GaZr₂ has no bandgap: it is a metal.

What is the bandgap of ZrS₃? It is 2.1 eV.

Zr₃Tl is a metallic conductor, and has no bandgap.

Zr₄Pd₂O is a metal (E_g = 0 eV).

For Zr₃Sn, the bandgap is zero.

For ZrSSe, E_g = 1.46 eV.

ZrSiO₄ possesses a bandgap of about 6.5 eV.

What is the bandgap of Zr₃Bi? It has none, as it is a metal.

E_g(Li0.02Mg0.99Zr0.99N2) = 2.0 eV.

LaZrO₂N is characterized by a bandgap of approximately 2.8 eV.